Tl2Hg3Se4 (Eg = 1.57 eV) is a semiconductor. It takes about 1.86 eV to lift an electron across the bandgap of Ag0.5Ga0.5Ge0.5Se2. For BaPd(SeO3)2, Eg = 2.15 eV. HfS0.4Se1.6 (Eg = 1.35 eV) is a semiconductor. Take the bandgap of copper cadmium germanium selenide to be about 1.2 eV. Lanthanum monoselenide has no bandgap: it is a metal. Se (hexagonal) is a semiconductor whose bandgap is 1.8 eV. Another example is iron diselenide (FeSe2), with a bandgap of 0.9 eV. Ba3In2Cu2Se2O5 and Cs2HgSe2(H2O)2 have bandgaps of 1.32 and 2.4 eV, respectively.